For UPb₃, the band gap is zero.

The band gap of U₃Si₂ is 0 eV, as it is metallic.

U₂PtC₂ is metallic, so its band gap is 0 eV.

TmTe is a narrow-gap material whose band gap is 0.3 eV.

What is the band gap of CeTmS₃? It is about 1.3 eV.

Take the band gap of Tm₂O₃ to be 5.4 eV.

Tm(FeGe)₂ is metallic, so its band gap is 0 eV.

The band gap of TmV₂BiO₈ is about 2.61 eV.

For Tm, the band gap is zero.

TmVO₄ (E_g = 3.7 eV) is a wide-gap material.